CuSbPbS1.5Se1.5 has a band gap of approximately 1.06 eV.

The valence and conduction bands of K2CsSb are separated by about 1.0 eV.